Ca0.98Mg0.02TiO3 has a 3.44 eV band gap. The accepted value for the band gap of PbTa4O11 is 3.8 eV.